Cs4HgSe4HO0.5
Energy gap: 1.7 eV

Cu3PSe4
Energy gap: 1.35 eV

ZnSe
Energy gap: 2.7 eV

TlSbSe2
Energy gap: 0.82 eV

HfS1.36Se0.64
Energy gap: 1.66 eV

Nb3Se4
Energy gap: 0 eV

RhSe2
Energy gap: 0.6 eV

Gd4Ti(SeO)4
Energy gap: 0.38 eV

Dy4O4Se3
Energy gap: 1.32 eV

NbAgSe2O7
Energy gap: 3.12 eV